Band gap
- AgIn5Te8 (alloy): 0.99 eV
- AgIn0.95Sn0.05O2: 2.05 eV
- Ag2In2SiSe6: 1.68 eV
- silver indium telluride: 0.96 eV
- Hg3In2Te6: 0.72 eV
- LaIn4Au2: 0 eV
- CuCd2InSe4: 1.05 eV
- Bi2InNbO7: 2.7 eV
- InCuSeS: 1.2 eV
- Ga0.5In0.5As: 0.72 eV